Cu3ScS3
Band gap: 1.86 eV

Sc6RhTe2
Band gap: 0 eV

Co4Sc5Si10
Band gap: 0 eV

ScAu
Band gap: 0 eV

scandium monophosphide
Band gap: 1.1 eV

RbSc(SeO3)2
Band gap: 4.9 eV

scandium orthovanadate (ScVO4)
Band gap: 3.49 eV

scandium orthophosphate (ScPO4)
Band gap: 7.2 eV

Sc3CoC4
Band gap: 0 eV

ScPd2Sn
Band gap: 0 eV